Some typical values of the band-gap energy are 4.6 eV for Sr2Ta2O7, 7.21 eV for Sr2Mg(BO3)2, 5.88 eV for SrSi2O2N2, 0 eV for SrC6, 3.91 eV for KSr4B3O9, 6.3 eV for Sr3Al2O6, 0 eV for Sr, 5.8 eV for SrO, 1.17 eV for Ba0.42Sr0.58Si2 and 0.25 eV for SrIr4In2Ge4.